{"formula": "Al0.86Sc0.14N (P63mc, in the basal plane, 298 to 673 K)", "source": "lab-measured", "linear thermal expansion coefficient [10⁻⁶/K]": 4.73}
{"formula": "W (Im-3m, 298 K)", "source": "lab-measured", "linear thermal expansion coefficient [10⁻⁶/K]": 4.5}
{"formula": "ZrB2 (P6/mmm, polycrystal, along c, 298 to 1023 K)", "source": "lab-measured", "linear thermal expansion coefficient [10⁻⁶/K]": 6.78}
{"formula": "Mg3Al2(SiO4)3 (Ia-3d, 298 K)", "source": "lab-measured", "linear thermal expansion coefficient [10⁻⁶/K]": 7.52}